| Compound | Eg (eV) |
|---|---|
| UGa₃ | 0 |
| In0.93Ga0.07As | 0.48 |
| GaSe0.7Te0.3 | 1.79 |
| Cs₂Ga₂Se₅ | 2.08 |
| Rh₂Ga₉ | 0 |
| CuGa0.95In0.05S2 | 2.41 |